CuZr₂ has an energy gap of 0 eV. It is a metal.

The conduction band of copper(II) orthovanadate lies 2.0 eV above its valence band.

For Cu2ZnSn0.5Ge0.5S4, $E_g$ = 1.94 eV.

$E_g$(Sr₃Sc₂Cu₂Se₂O₅) = 2.9 eV.

What is the energy gap of K₂Cu₂GeS₄? It is 2.3 eV.

Ba3In2O5Cu2S1.5Se0.5 is a semiconductor whose energy gap is 1.65 eV.

With an energy gap of 1.3 eV, Cu2ZnSn0.8Si0.2Se4 is a semiconductor.

$E_g$(Hf₃Fe(CuS₄)₂) = 0.22 eV.

LaNi₂Cu₃ is a metal, with no energy gap.

Cuprous telluride is characterized by an energy gap of 1.04 eV.